Ta2N is a metal (E_g = 0 eV).

Ta2AlC is metallic, so its band gap is 0 eV.

Ta2Si is a metallic conductor, and has no band gap.

Ta3Ir is a metallic conductor, and has no band gap.

For TaFeSb, E_g = 0.53 eV.

AgNb0.35Ta0.65O3's band gap is about 3.0 eV.

RbTaN2's band gap is 2.5 eV.

What is the band gap of Ta3Be2? It has none, as it is a metal.

The band gap in BaTa2O6 amounts to 4.1 eV.

The accepted value for the band gap of CuTaO3 is 2.23 eV.